Values from experiment

In the laboratory, Al0.24Ga0.76As (P63mc, photoluminescence peak, 2 K) shows a band gap of 1.69 eV.
According to lab measurements, VCu3S4 (P-43m, film, spectroscopic ellipsometry) has a band gap of 1.35 eV.
In the laboratory, SiC (P63mc, surface, 4H, scanning tunnelling spectroscopy) shows a band gap of 3.2 eV.
In the laboratory, Zn0.956Y0.044O (P63mc, film, optical absorption edge) shows a band gap of 3.25 eV.
In the laboratory, BiOBr0.8I0.2 (P4/nmm, diffuse reflectance) shows a band gap of 2.11 eV.
According to lab measurements, Zn0.975Na0.025O (P63mc, doped, wurtzite, UV-visible transmittance and reflectance, 300 K) has a band gap of 3.23 eV.
According to lab measurements, CeTmS3 (Pnma, diffuse reflectance) has a band gap of 1.3 eV.
According to lab measurements, CdS (P63mc, nanostructure, diffuse reflectance) has a band gap of 2.56 eV.
According to lab measurements, Ag5SbS4 (Cmc21, powder, stephanite, diffuse reflectance spectroscopy) has a band gap of 1.62 eV.
According to lab measurements, Ca0.99Er0.01ZnSO (P63mc, diffuse reflectance) has a band gap of 3.94 eV.
In the laboratory, C4H19Cs19Hg7N4Se19 (Cmcm, powder, diffuse reflectance) shows a band gap of 2.1 eV.
In the laboratory, ZrNCl (R-3m) shows a band gap of 2.5 eV.
In the laboratory, Sb2O3 (Pccn, powder, UV-Vis diffuse reflectance) shows a band gap of 3.32 eV.
According to lab measurements, LaAgSiS4 (Ama2, powder, diffuse reflectance) has a band gap of 2.62 eV.
In the laboratory, SnS (Pnma, film, orthorhombic layered, optical transmittance and reflectance) shows a band gap of 1.08 eV.
According to lab measurements, GaSeB0.001 (P63/mmc, optical absorption, 295 K) has a band gap of 1.98 eV.
In the laboratory, BiB2O4F (P32, powder, UV-Vis diffuse reflectance, 295 K) shows a band gap of 4.43 eV.
In the laboratory, CuGaS2 (P63mc) shows a band gap of 2.0 eV.
According to lab measurements, Cu0.65Ga0.615Ge0.375S2 (I-42d, diffuse reflectance, 295 K) has a band gap of 2.36 eV.
According to lab measurements, CdTe2 (Pa-3, film, indirect gap) has a band gap of 1.08 eV.
In the laboratory, CdS (P63mc, film, UV-vis absorption, 300 K) shows a band gap of 2.53 eV.
In the laboratory, PdSe2 (Pbca, film, 20 layers, puckered pentagonal layered, UV-vis absorption) shows a band gap of 0.7 eV.
In the laboratory, Cr2CdSe4 (Fd-3m, 20 K) shows a band gap of 1.16 eV.
In the laboratory, KTaO3 (Pm-3m, powder, diffuse reflectance) shows a band gap of 3.5 eV.